The bandgap in vanadium(III) oxide chloride amounts to 2.0 eV.

Another example is V2PbO6, with a bandgap of about 2.6 eV.

Hexavanadium tridecaoxide (V6O13) is characterized by a bandgap of approximately 0.12 eV.

The bandgap in trivanadium pentoxide amounts to about 0.62 eV.

YVSe2O8 has a 2.7 eV bandgap.

Vanadium(V) oxide and Bi0.6Dy0.4VO4 have bandgaps of 2.24 and 2.62 eV, respectively.

What is the bandgap of PbVO2(SeO3)F? It is 2.69 eV.

For ScV0.6P0.4O4, E_g = 3.2 eV.

With a bandgap of approximately 1.8 eV, thallium vanadium sulfide is a semiconductor.